| Crystal | Band gap (eV) |
|---|---|
| PdRhO2 | 0 |
| palladium | 0 |
| LaPdSi3 | 0 |
| LiPd2Ge | 0 |